Experimental results

formula	unit cell (experimental)
C52H46O4 (P-1, 100 K)	a = 8.924 Å, b = 9.155 Å, c = 11.963 Å
CsH7C4O10 (P-1)	11.18 Å³ per atom